| Compound | Band gap (eV) |
|---|---|
| silver thiophosphate | 2.43 |
| plutonium monosulfide | 0.24 |